Band gap
- Cu3ScS3: 1.86 eV
- copper(II) tetracyanonickelate (CuNi(CN)4): 2.7 eV